Bandgap
- GaCuO2 (Pna21): 1.47 eV
- Cu7GeSe5I: 1.37 eV
- Cu2PbO2: 1.7 eV
- Rb4CuSb2Cl12: 0.9 eV